Rb₂Te is a wide-gap material. Its energy gap is about 3.3 eV. Another example is FeTe₂, with an energy gap of 0.92 eV. What is the energy gap of Cs₂Te? It is about 3.3 eV. For Cd0.97Be0.03Te, Eg = 1.61 eV.